Table 8. Forbidden gap of some solids
Material	Eg (eV)
OsS2	2.0
CeOs2	0
OsSi	0.34
CaCd2P2	1.58